compound, source, value [cm3/mol]
"TiN (Fm-3m, powder, 298 K): Molar volume (per mole of Ti) at 298 K of rock-salt Ti(C,N) with C on 76.6% and N on 19.9% of the anion sites, up from 11.48 cm3/mol for nearly pure TiN", experimental, 12.04